Table 9. Band gap of some solids
Material	Eg (eV)
arsenic selenide	2.1
TlNi2Se2	0
BaBiSe3	0.9
CuInS1.2Se0.8	1.16
germanium(IV) selenide (GeSe2)	2.5
tungsten(IV) selenide	1.2
CdGa2S2Se2	2.67
Sr2ZnCu2(SeO)2	2.16
Li2BaSiSe4	2.47
Ba2SnSe3F2	2.49